CsHgSbSe3 possesses a band gap of around 1.65 eV.

It takes about 2.78 eV to lift an electron across the band gap of Ba2Sb2O2S3.

What is the band gap of KSnSb? It is approximately 0.54 eV.

The conduction band of PbSb2S4 lies 1.13 eV above its valence band.